Reported measurements

Experiment gives KC2O2N8H3 (P-1, 293 K) a unit cell of 11.16 Å³ per atom. Experiment gives H11C6BrO (C2, 100 K) a unit cell of 9.42 Å³ per atom. Experiment gives BaMgSiO4 (P63, powder) a unit cell of a = 9.123 Å, c = 8.75 Å. Experiments find that Ba2NdNbO6 (C2/m, powder) has a unit cell of c = 6.079 Å. Experiment gives Fe0.4V1.6O3 (R-3c) a unit cell of a = 4.99 Å, c = 13.86 Å. Experiment gives C8H20I4N2O2Pb (C2/c, 100 K) a unit cell of 12.74 Å³ per atom.